{"formula": "NdIrSi (P213, from the spontaneous magnetisation)", "source": "experimental", "Curie temperature [K]": 10}
{"formula": "HoMo6S8 (R-3, roughly, of the Ho moments, with the order at first modulated by superconductivity, for Ho)", "source": "experimental", "Curie temperature [K]": 0.74}
{"formula": "Co2FeGa (Fm-3m)", "source": "experimental", "Curie temperature [K]": 1093}
{"formula": "MgCu3H6Cl2O6 (P-3m1)", "source": "experimental", "Curie temperature [K]": 4.2}
{"formula": "ZrMnP (Pnma, roughly, from Arrott plots of the magnetisation, on a single crystal)", "source": "experimental", "Curie temperature [K]": 370}
{"formula": "Mn2Sb (P4/nmm)", "source": "experimental", "Curie temperature [K]": 550}
{"formula": "DyCrO4 (Imma, roughly, by magnetic susceptibility, on a polycrystal)", "source": "experimental", "Curie temperature [K]": 23}
{"formula": "Y3Co8Sn4 (P63mc, roughly, by magnetic susceptibility, on a single crystal)", "source": "experimental", "Curie temperature [K]": 55}
{"formula": "PrSi (Pnma, by magnetisation, on a single crystal)", "source": "experimental", "Curie temperature [K]": 52}
{"formula": "Fe2B (I4/mcm)", "source": "experimental", "Curie temperature [K]": 1015}
{"formula": "Ce5NiPb3 (P63/mcm, of the Ce moments, for Ce)", "source": "experimental", "Curie temperature [K]": 48}
{"formula": "LaFe4As12 (Im-3)", "source": "experimental", "Curie temperature [K]": 5.2}